Cs₂SnI₃Br₃ is a semiconductor with an energy gap of 1.43 eV. With an energy gap of 3.84 eV, CsDyZnS₃ is a wide-gap material. Cs₃BAs₂ has a 1.8 eV energy gap. Cs has an energy gap of 0 eV. It is a metal. Consider CsSnBr₂Cl, which has an energy gap of approximately 2.1 eV. How wide is the energy gap in Cs₂InAgBr₆? It's 2.36 eV.